Cd0.9766Zn0.0234Te and Cd3Se3O10 have forbidden gaps of 1.51 and 4.39 eV, respectively.